The band gap in CsCu₅Se₃ amounts to about 1.4 eV. What is the band gap of CsI? It is 6.2 eV.